EuO (Eg = 1.12 eV) is a semiconductor.

The conduction band of EuSe lies 1.8 eV above its valence band.

EuCu₂SnSe₄ has a 1.55 eV bandgap.

The accepted value for the bandgap of EuS is 1.65 eV.